Another example is HgEuSnS4, with a band gap of approximately 2.14 eV.

Another example is EuSe, with a band gap of around 1.8 eV.

Na8Eu2(Ge2S6)2 is characterized by a band gap of 2.15 eV.

Going from EuO to HgEuGeSe4, the band gap rises from 1.12 eV to 1.97 eV.

The band gap of Eu(ZnAs)2 is approximately 1.12 eV.